As measured, Li3RuO4 (P2/c, at 5 K, by inelastic neutron scattering, on a powder) is found to have a highest magnon energy of 8.5 meV.